The bandgap is 0 eV for cobalt, 0 eV for TiCo, 0 eV for CoSn, 0.26 eV for La₂CoIrO₆, 0 eV for Co₂Nb, 0.17 eV for cobalt diantimonide, 0.35 eV for chromium disilicide (CrSi₂), 3.21 eV for gadolinium chromite (GdCrO₃), 0 eV for Rb₂Cr₃As₃ and 3.2 eV for praseodymium orthochromite.